compound & method & unit cell \\
\hline
CdCu2GeSe4 (I-42m) & experiment & a = 5.75 Å \\
Bi2Rh2O7 (Fd-3m, powder, 295 K) & experiment & a = 10.276 Å \\
Cu3SbSe4 (I-42m, ceramic, tetragonal permingeatite) & experiment & a = 5.649 Å, c = 11.243 Å \\
W0.97Zn0.03O3 (P21/c, nanostructure) & experiment & a = 7.28 Å, b = 7.48 Å \\
MgH2C2O4 (P21/c, 90 K) & experiment & 15.04 Å³ per atom \\
MgB4 (Pnma) & experiment & a = 5.464 Å, b = 4.428 Å, c = 7.472 Å, 9.04 Å³ per atom \\
Nd0.8Gd0.2AlO3 (Pnma, 295 K) & experiment & a = 5.291 Å \\
Co2.5Pd2.5Zn8 (I-43m, 293 K) & experiment & a = 9.098 Å \\
KH5C6O6Cl2 (P21/c, 100 K) & experiment & 11.90 Å³ per atom \\
C28H34N2O2 (P21/c, 173 K) & experiment & a = 14.855 Å, b = 4.937 Å, c = 16.101 Å \\
Ti0.99Cu0.01O2 (I41/amd) & experiment & a = 3.789 Å, c = 9.545 Å \\
MnTe (P63/mmc, 300 K) & experiment & a = 4.193 Å, c = 6.752 Å, 25.70 Å³ per atom \\